Table 9. Energy gap of some solids
Material	Eg (eV)
SiSn2S4	2.0
CdLa2S4	2.6
GeS0.46Se0.54	1.36
Ba2SrSc2Cu2S2O5	3.12
Cu2ZnSn0.5Si0.5S4	1.7
Pd3Ag2S	0
PbSnS2	1.05
AgGaGeS4	2.8
Tl2S5	1.5
Ag8GeS6	1.39